Experimental results

## Sr2F2Fe2OS2 (I4/mmm, give or take 0.1, taking the structure to be a non-collinear two-k one, at 12 to 20 K, by neutron diffraction, on a powder, for Fe)
Lab-measured results
ordered moment: 3.3 μB